The bandgap in KLaGeS4 amounts to 3.4 eV.

Consider La3Se4Cl, which has a bandgap of 1.75 eV.